Table 6. Bandgap of some solids
Material	$E_g$ (eV)
Mo8P5	0
KSbP2S6	2.9
GaInP2	1.9
YFe4P12	0
LiMgP	2.43
Pa	0